Na₆ZnS₄'s band gap is around 3.47 eV.

Take the band gap of C₂₄H₂₆N₂O₂S₂ to be 2.74 eV.

Cs₂Ag₂SnS₄ possesses a band gap of about 2.72 eV.

With a band gap of around 3.63 eV, SrZnGeS₄ is a wide-gap material.